Reported measurements

| compound | elastic constant C12 [GPa], experimental |
|---|---|
| NaCl (Fm-3m, 300 K) | 13 |
| TiC0.91 (Fm-3m, 300 K) | 106 |
| K (Im-3m) | 3.2 |
| Fe0.667Ni0.333 (Fm-3m) | 86 |
| CuCl (F-43m, 300 K) | 36 |
| ThO2 (Fm-3m, fluorite, 300 K) | 112 |
| CrB2 (P6/mmm, 300 K) | 117 |
| BP (F-43m) | 83 |
| TlInSe2 (I4/mcm) | 13 |
| Pu0.98Ga0.02 (Fm-3m) | 26 |
| Y2O3 (Ia-3, 295 K) | 112 |
| ZnTe (F-43m) | 42 |
| Ti0.98Ni1.02 (Pm-3m, 295 K) | 141 |
| Er (P63/mmc, 295 K) | 29 |
| Ag0.96Au0.04 (Fm-3m) | 93 |
| Ti (P63/mmc) | 90 |
| KMgF3 (Pm-3m, 298 K) | 44 |